Some typical values of the band-gap energy are 2.72 eV for Cs2HgSn3S8 and 1.57 eV for BaCu2Ge0.3Sn0.7Se4.